Bandgap
- PbTa2V2O11: 2.24 eV
- Tl4PbSe3: 0.34 eV
- PbGd2Te4: 0.46 eV
- Sb2PbO6: 3.54 eV